The bandgap of lithium ditungstate (4.03 eV) is narrower than that of lithium nickel phosphate (LiNiPO4) (5.1 eV).